composition	value (measured) [K]
LiNiO2 (R-3m, powder): Curie-Weiss temperature (positive = net ferromagnetic coupling) of LiNiO2 with Li and Ni fully ordered into alternate layers (under 0.1% antisite defects by NMR); it is lower than the 74.6 K of a sample with 2.6% Ni on Li sites in the same study	26.7
Co3(SnS)2 (R-3m): Curie temperature of c-axis ferromagnetic order with 6% of the Sn replaced by In (Co3Sn1.88In0.12S2), against 177 K undoped	165
Ti2O3 (R-3c): Spin-glass freezing temperature (low-frequency limit) of the V-induced local moments in (Ti1-xVx)2O3 with x = 0.10, i.e. 10% of Ti replaced by V; undoped Ti2O3 is a nonmagnetic spin-singlet insulator	2.9
Eu(SiPd)2 (I4/mmm, film, 24 nm, (001) face): Temperature of a resistivity and Hall anomaly, tentatively ascribed to magnetic (possibly antiferromagnetic) ordering, in a 24 nm (001) EuPd2Si2 film clamped to MgO; nearly independent of thickness (19 K at 46 and 64 nm). No magnetization was measured	18
Ta2FeO6 (P42/mnm): Néel temperature of FeTa2O6, below which the Fe spins have three-dimensional long-range antiferromagnetic order	8.5
CrGeTe3 (R-3, film, 6 layers): Ferromagnetic Curie temperature of a six-layer sheet (approximate), against about 65 K in the bulk	60
MnFe2Si (Fm-3m): Approximate ferromagnetic Curie temperature of MnFe1.6Co0.4Si (20% of the Fe replaced by Co), up from 220 K in undoped MnFe2Si	580
U(SiPd)2 (I4/mmm): Neel temperature (onset of incommensurate antiferromagnetic order from the paramagnet) under in-plane uniaxial (not biaxial) compressive stress of up to 0.8 GPa along [010]; unchanged from its zero-stress value of 132 K	132
MnSi (P213): Helimagnetic ordering temperature under a hydrostatic pressure of 1.11 GPa (about 30 K at ambient pressure)	13.32
VO2 (P42/mnm): Approximate temperature of the transition from the V-V dimerised monoclinic (M2) phase to metallic rutile with 18.7% of V replaced by Ti; up from 341 K (M1 to rutile) in pure VO2	365
CrB2 (P6/mmm): Antiferromagnetic Neel temperature of CrB2 grown from stoichiometric feed (nominal B/Cr = 2.00, start of ingot, residual resistivity ratio 11.4), a reference for crystals grown boron-poor or boron-rich; actual defect content not measured	86.1
NbB2 (P6/mmm, polycrystal): Superconducting transition temperature (resistive onset) of NbB2 with 25% of the Nb replaced by Mo; pure arc-melted NbB2 showed no superconductivity	6.98
UAlCo (P-62m): Curie temperature of the ferromagnetic order when all the Al in UCoAl is replaced by Ga (isostructural UCoGa), at ambient pressure; UCoAl itself has a paramagnetic ground state	48.8
MgCo2 (P63/mmc): Approximate temperature of the first-order transition in MgCo2 from ferromagnetic order (above) to antiferromagnetic order (below)	45
SrFeO3 (Pm-3m): Néel temperature of cubic SrFeO3, below which the Fe spins order in an incommensurate helix with propagation vector (0.129, 0.129, 0.129) along [111]; paramagnetic above it	133
Na2Mn3Cl8 (R-3m, powder): Third-neighbour Mn-Mn exchange J3a in the kagome plane (along the nearest-neighbour bond, at twice its length), fitted to measured data; H = -sum over pairs (each once) of J Si.Sj plus a fixed dipolar term, spin length sqrt(S(S+1)) with S = 5/2, negative is antiferromagnetic	-0.28
Ga2O3 (R-3c, polycrystal): Upper spin-glass freezing temperature (onset of splitting between zero-field-cooled and field-cooled magnetisation in 100 Oe) of corundum Ga2O3 with 20% of the Ga replaced by Fe3+; the Fe-Fe coupling is antiferromagnetic, with no long-range order	42
FeCu2SnSe4 (I-42m): Curie–Weiss temperature θ (negative means net antiferromagnetic exchange) of Cu2FeSnSe4 with no Fe replaced by Mn (x = 0); it is −25 K with all Fe replaced by Mn	-200
Fe3Si (Fm-3m, polycrystal): Ferromagnetic Curie temperature of Fe2CoSi (one third of the Fe in Fe3Si replaced by Co)	1036
V (Im-3m): Ordering temperature of V with about 33 at.% of its atoms replaced by Ta: the disordered bcc (A2) solid solution is stable above it, and on cooling transforms into the ordered TaV2 Laves phase (hexagonal C14, not a bcc superstructure)	1693
CeIn5Rh (P4/mmm): Néel temperature of the commensurate (1/2, 1/2, 1/2) antiferromagnetic order with 40% of Rh replaced by Co (3.8 K, incommensurate, undoped)	3.1
PtSe2 (P-3m1, film, 5 layers): Ferromagnetic Curie temperature of a five-layer film of the V-rich alloy V0.65Pt0.35Se2 (65% of the Pt sites hold V), estimated from the inflection of the anomalous Hall resistance against temperature	6
HfC (Fm-3m): Critical (consolute) temperature of the miscibility gap in rock-salt Hf1-xTixC, reached at a TiC mole fraction x = 0.55. Below it, the solid solution unmixes into Hf-rich and Ti-rich cubic carbides; above it, Ti replaces Hf in any proportion	2133
Fe3Si (Fm-3m): Ferromagnetic Curie temperature of unsubstituted Fe3Si, the Co-free end of the Fe3-xCoxSi series	832